Values from experiment

composition, source, anomalous hall conductivity [S/cm]
"Co2VGa (Fm-3m, in size, the intrinsic part, from 60 to 300 K, from scaling of the Hall resistivity, on a polycrystal)", lab-measured, 56.6
"MnRhP (P-62m, roughly, in size, with the magnetisation along c, at 2 K, by Hall measurements, on a single crystal)", lab-measured, 280